When Nd2Hf2O7 (Fd-3m, powder, cubic pyrochlore, 300 K) is measured, the unit cell is a = 10.639 Å. Researchers measured Ni0.25TiS2 (P-3m1, 2a x 2a ordered insertion compound of 1T-TiS2) and found that its unit cell is c = 5.678 Å. When Bi1.5Sb0.5Te1.7Se1.3 (R-3m) is measured, the unit cell is a = 4.24 Å, c = 29.83 Å. Researchers measured SrCd2As2 (P-3m1) and found that its unit cell is a = 4.46 Å, c = 7.42 Å. Researchers measured Ta2FeO6 (P42/mnm) and found that its unit cell is a = 4.749 Å, c = 9.192 Å, 11.52 Å³ per atom. Researchers measured CaCo(SiO3)2 (C2/c, powder) and found that its unit cell is a = 9.806 Å, b = 8.952 Å, c = 5.245 Å. When Nb0.279Mo0.732Co1.989 (Fd-3m) is measured, the unit cell is a = 6.671 Å. Researchers measured C8H8Br2O (P21, 298 K) and found that its unit cell is 12.03 Å³ per atom. Researchers measured SrAgIn (Imm2) and found that its unit cell is a = 4.959 Å, b = 7.947 Å, c = 8.519 Å. When Er4I5 (C2/m) is measured, the unit cell is 34.12 Å³ per atom. When CrHgF6 (R-3) is measured, the unit cell is a = 5.128 Å, c = 14.265 Å, 13.54 Å³ per atom. When Pd0.45Au0.55 (Fm-3m) is measured, the unit cell is a = 3.991 Å. When Na4Sn3F10 (C2/c) is measured, the unit cell is 18.19 Å³ per atom. Researchers measured CsCdN3O6 (R3) and found that its unit cell is a = 7.731 Å, c = 9.417 Å, 14.77 Å³ per atom. Researchers measured RbCeTe2 (R-3m, powder, alpha-NaFeO2 type delafossite, 300 K) and found that its unit cell is c = 25.401 Å. Researchers measured Rb1.4K0.6NiO2 (I4/mmm) and found that its unit cell is a = 4.092 Å, c = 13.044 Å. Researchers measured U3Cu3Sn4 (I-43d, cubic Y3Au3Sb4-type, 300 K) and found that its unit cell is a = 9.496 Å. When V0.4Ti0.15Cr0.15Nb0.15Ta0.15Se2 (P-3m1) is measured, the unit cell is a = 3.474 Å, c = 6.055 Å. When C6H2Cl2O4 (P21/c, 100 K) is measured, the unit cell is a = 7.534 Å. When MoP (P-6m2) is measured, the unit cell is a = 3.22 Å, c = 3.19 Å. When Ni0.25Mn0.25Zn0.25Mg0.25TiO3 (R-3) is measured, the unit cell is a = 5.077 Å, c = 13.973 Å. Researchers measured CaBeB2O5 (P21/c) and found that its unit cell is 9.16 Å³ per atom. When CsSn0.14Ge0.86Br3 (R3m) is measured, the unit cell is a = 7.941 Å, c = 9.928 Å. When CaZn5 (P6/mmm) is measured, the unit cell is a = 5.405 Å, c = 4.183 Å. When BaMg4Ge3 (P4/mmm) is measured, the unit cell is c = 8.746 Å. Researchers measured HfCl (R-3m, powder) and found that its unit cell is a = 3.37 Å, c = 26.582 Å. When Zr0.85Hf0.15NiSn (F-43m) is measured, the unit cell is a = 6.112 Å. When LiFePO4 (Pnma) is measured, the unit cell is a = 10.332 Å, b = 6.01 Å, c = 4.692 Å, 10.41 Å³ per atom. Researchers measured LiYMo2O8 (P-1) and found that its unit cell is 13.00 Å³ per atom. When C10H8FNO4 (P-1, 293 K) is measured, the unit cell is 10.18 Å³ per atom. Researchers measured CeNi1.56As2 (I4/mmm, 295 K) and found that its unit cell is a = 4.074 Å, c = 9.851 Å. When Cu4O3 (I41/amd) is measured, the unit cell is a = 5.837 Å, c = 9.932 Å.